For tungsten monophosphide, the gap is zero. RuW is a metal ($E_g$ = 0 eV). Nickel tungstate (NiWO4) is a semiconductor. Its gap is about 2.97 eV. Another example is NaBiMo1.5W0.5O8, with a gap of 3.13 eV. Consider CsZn0.25W1.75O6, which has a gap of 3.5 eV. For Sr2CaWO6, $E_g$ = 3.6 eV.